The gap is 2.97 eV for nickel(II) tungstate, 3.5 eV for CsHf0.5W1.5O6, 0 eV for Be22W, 2.8 eV for tungsten dioxydichloride, 3.66 eV for Nd3WO6Cl3, 3.9 eV for Pb2WO5 (C2/m), 3.75 eV for Ba2La2Zn(WO6)2, 3.5 eV for CsZr0.5W1.5O6, 1.59 eV for Cu6GeWSe8 and 9.3 eV for xenon (Xe).